Energy gap
- Ga2GeSnSe6: 1.98 eV
- Zn0.25Mn0.75Ga2Se4: 2.52 eV